K2Mg0.5Zn2.5Se4 has a forbidden gap of 3.06 eV. Ca₅Mg₄(VO₄)₆ possesses a forbidden gap of 2.59 eV.